Experimental results

composition	unit cell (experimental)
MnPSSe2 (R-3)	a = 6.303 Å, c = 19.944 Å